Take the band gap of cuprous aluminum chloride (CuAlCl₄) to be 4.39 eV. The band gap of Bi₂ClIO₂ (1.86 eV) is narrower than that of Cs2SnCl2.68Br3.32 (3.55 eV). Chromic chloride (CrCl₃) is a semiconductor. Its band gap is 3.0 eV. Li₆PS₅Cl exhibits a band gap of around 3.88 eV. Pb₄SCl₆ possesses a band gap of 2.5 eV.